How wide is the band gap in Cu2Ga2.4ZnS5.6? It's approximately 2.3 eV.

For CuGe₂Hf, the band gap is zero.

Cuprous selenide has a band gap of about 1.2 eV.

The accepted value for the band gap of CuBiSCl₂ is 1.44 eV.

CuCr₂Se₄ is a metal (E_g = 0 eV).

What is the band gap of Cu₂I₂Se₆? It is 1.95 eV.